Consider CaMg2AlN3, which has a band gap of approximately 3.54 eV.

HgMg3 has a band gap of 0 eV. It is a metal.

How wide is the band gap in BaFMgBi? It's 0.9 eV.

Mg2In has a band gap of 0 eV. It is a metal.